Rb₂CuCl₂Br₂'s band gap is about 1.88 eV.

The band gap of CsCu₅S₃ is about 1.41 eV.

What is the band gap of UCu₂Ge₂? It has none, as it is a metal.

CuCd₂InSe₄ is known to have a band gap of approximately 1.05 eV.

For CuBiSCl₂, the band gap is 1.44 eV.

The accepted value for the band gap of CsCuS₆ is 2.2 eV.

The accepted value for the band gap of Cu0.59Ga0.575Ge0.42S2 is 2.41 eV.

Copper nitride (Cu₃N)'s band gap is around 1.75 eV.

For copper(I) azide (CuN₃), Eg = 4.17 eV.

CuIn0.88Ga0.12Se2 is a semiconductor whose band gap is 1.02 eV.